Reported measurements

formula & method & highest magnon energy [meV] \\
\hline
CrCl3 (R-3, at 5 K, by inelastic neutron scattering, on a single crystal) & experiment & 8 \\
TiNiO3 (R-3, at 2.4 K, by inelastic neutron scattering, on a single crystal) & experiment & 3.7 \\
NiI2 (R-3m, at 5 K, by inelastic neutron scattering, on single crystals) & experiment & 37.5 \\
RbFeS2 (C2/c, roughly, at 4 K, by inelastic neutron scattering, on a powder) & experiment & 203 \\
NiBr2 (R-3m, at 3 K, by inelastic neutron scattering, on a single crystal) & experiment & 28.5 \\
FeF2 (P42/mnm, by inelastic neutron scattering) & experiment & 9.79 \\